Gap
- Li2Ga2GeS6: 3.51 eV
- SrZnSnS4: 2.83 eV
- CuPS3: 2.2 eV
- Bi2S3: 1.3 eV
- Y6Ge2.5S14: 1.71 eV
- K2Hg3Ge2S8: 2.7 eV